Fe₁₀Ti₁₀O₃₅
Forbidden gap: 2.5 eV

Gd₂FeSbO₇
Forbidden gap: 2.15 eV

KFe₂As₂
Forbidden gap: 0 eV

gadolinium ferrite (GdFeO₃)
Forbidden gap: 2.21 eV

CaFeSeO (Pnma)
Forbidden gap: 1.83 eV

ferric iodate
Forbidden gap: 2.1 eV

UFe₂Si₂
Forbidden gap: 0 eV

cesium sodium iron chloride
Forbidden gap: 2.07 eV

FeNiSb₆
Forbidden gap: 0.16 eV

Fe₅Si₃
Forbidden gap: 0 eV